Ba2InO3F is known to have a gap of 4.28 eV. BaAlGe has a gap of 0 eV. It is a metal. For Ba3Ta2Se9, E_g = 1.6 eV. What is the gap of Ag2BaGeSe4? It is about 1.57 eV. For BaTa2V2O11, the gap is around 2.36 eV. Ba3GeS5 exhibits a gap of 3.0 eV. For BaZn(SeO3)2, E_g = 3.8 eV. With a gap of 6.6 eV, BaSi2O2N2 is an insulator. The valence and conduction bands of BaTeO3 (P21/m) are separated by 3.7 eV. Ba0.928Ca0.072Si2 (E_g = 1.17 eV) is a semiconductor.